Reported measurements

formula & method & effective paramagnetic moment [μB] \\
\hline
Gd(CuSi)2 (I4/mmm, fitted above 60 K, from a Curie–Weiss fit, on a polycrystal) & experiment & 8.01 \\
EuIn2P2 (P63/mmc, in the basal plane, fitted above 80 K, by magnetic susceptibility, on a single crystal) & experiment & 7.87 \\
Ce2O3 (P-3m1, fitted from 100 to 400 K, from a Curie–Weiss fit, on a polycrystal) & experiment & 2.4 \\
UPS (P4/nmm, along c, from a Curie–Weiss fit to susceptibility, on a single crystal) & experiment & 2.57 \\
ErAl2 (Fd-3m, fitted above 50 K, from a Curie–Weiss fit, on a single crystal) & experiment & 9.7 \\
BaHo2O4 (Pnma, up to 300 K, from a Curie–Weiss fit, on a powder) & experiment & 10.77 \\
Co2Si2Yb (I4/mmm, at high temperatures, by a Curie–Weiss fit to susceptibility, on a single crystal) & experiment & 4.7 \\
YbNi4P2 (P42/mnm, in the basal plane, fitted from 200 to 400 K, from a Curie–Weiss fit to susceptibility, on a single crystal) & experiment & 4.54 \\
NdSbTe (P4/nmm, along c, fitted above 50 K, from a Curie–Weiss fit, on a single crystal) & experiment & 3.57 \\
Nd2Si3Rh (P6/mmm, roughly, fitted above 50 K, from a Curie–Weiss fit, on a polycrystal) & experiment & 3.7 \\
GdPtMg (P-62m) & experiment & 8.27 \\
UN (Fm-3m, roughly) & experiment & 2.7 \\
EuMgSi (Pnma, fitted from 50 to 300 K, by magnetic susceptibility, on a polycrystal) & experiment & 7.97 \\
PrPt (Cmcm, fitted above 180 K, from the magnetic susceptibility, on a polycrystal) & experiment & 3.46 \\
Tb2Sn2O7 (Fd-3m, fitted above 40 K, from the inverse susceptibility) & experiment & 9.8 \\
CeCoIn5 (P4/mmm, a mean over directions, fitted above 200 K, from the magnetic susceptibility, on a single crystal) & experiment & 2.59 \\
YbPtIn (P-62m, from the inverse magnetic susceptibility, on a single crystal) & experiment & 4.3 \\
Yb2Ni12P7 (P-6, along c, fitted above 150 K, from a modified Curie–Weiss fit, on a single crystal) & experiment & 4.89 \\
CeIrSi3 (I4mm) & experiment & 2.48 \\